{"formula": "MoPbO4 (I41/a)", "source": "lab-measured", "elastic constant C16 [GPa]": -14}